In the laboratory, KBrO3 (R3m, at 298 K, from a table of recommended values) shows a formation enthalpy of -360 kJ/mol.
According to lab measurements, Y5Pb3 (P63/mcm, give or take 0.037, by direct synthesis calorimetry) has a formation enthalpy of -519 kJ/mol.
In the laboratory, Tl5Te3 (I4/mcm) shows a formation enthalpy of -215 kJ/mol.
According to lab measurements, Zn3P2 (P42/nmc, 298 K) has a formation enthalpy of -160 kJ/mol.
In the laboratory, BaBr2 (Pnma) shows a formation enthalpy of -757.2 kJ/mol.
In the laboratory, Mg6Pd (F-43m, Mg6Pd intermetallic) shows a formation enthalpy of -197.4 kJ/mol.
In the laboratory, Lu2O3 (Ia-3, powder, 298 K) shows a formation enthalpy of -1878 kJ/mol.
According to lab measurements, NdB6 (Pm-3m, at 298 K) has a formation enthalpy of -327 kJ/mol.
In the laboratory, TiH1.5 (Fm-3m, 323 K) shows a formation enthalpy of -98.39 kJ/mol.
In the laboratory, NbNi3 (Pmmn, give or take 0.049, by calorimetry) shows a formation enthalpy of -130 kJ/mol.
In the laboratory, MnO (Fm-3m, 298 K) shows a formation enthalpy of -385 kJ/mol.
In the laboratory, Sm2O3 (Ia-3, powder, 298 K) shows a formation enthalpy of -1827 kJ/mol.
According to lab measurements, LaClO (P4/nmm, powder, 298 K) has a formation enthalpy of -1005 kJ/mol.
According to lab measurements, TiO2 (P42/mnm, 298 K) has a formation enthalpy of -943.9 kJ/mol.
According to lab measurements, Sc2O3 (Ia-3, 298 K) has a formation enthalpy of -1908 kJ/mol.
According to lab measurements, Fe2SiO4 (Pnma, 298.15 K) has a formation enthalpy of -1480 kJ/mol.